Band gap
- RbZn2BO3Cl2: 6.26 eV
- Li2ZnSnSe4: 2.0 eV